Table 8. Band gap of some solids
Material	Eg (eV)
Rb₂LiVO₄	3.8
LiBO₂	7.56
Li₃VO₄	3.87
Li0.031Ni0.969O	3.84
Li₃AlP₂	2.75
Li₂ZnSnS₄	2.87
LiIn₂CuSe₄	1.5
CsLiMoO₄	4.2
LiFeP₂O₇	2.58
Li₂ZnSiS₄	3.9